Reported measurements

Researchers measured FeS2 (Pa-3) and found that its static permittivity is 24.11.

When Ba1.92Nd0.04Ce0.04MgGe2O7 (P-421m, along c) is measured, the static permittivity is 7.51.

When BiCa2VO6 (Cmc21, by microwave resonance, on a polycrystal) is measured, the static permittivity is 11.9.

Researchers measured NaV2O5 (Pmmn, along c) and found that its static permittivity is 7.5.

When Ba2MgSi2O7 (C2/c, polycrystal) is measured, the static permittivity is 8.

When BaZr0.9Y0.1O2.95 (Pm-3m, film, cubic perovskite, 300 K) is measured, the static permittivity is 37.

When YF3 (Pnma, along b, 295 K) is measured, the static permittivity is 9.723.

Researchers measured CeTiTaO6 (Pnma, 96% dense) and found that its static permittivity is 46.

Researchers measured CaTiO3 (Pnma, 300 K) and found that its static permittivity is 170.

Researchers measured Bi1.5ZnNb1.5O7 (Fd-3m, film, cubic pyrochlore, 300 K) and found that its static permittivity is 193.

Researchers measured Ga2O3 (C2/m, along a) and found that its static permittivity is 10.11.

Researchers measured CaTa4O11 (P6322, in the basal plane) and found that its static permittivity is 30.